What is the gap of AuSb₂? It has none, as it is a metal. The gap of Au₂Pb is 0 eV, as it is metallic.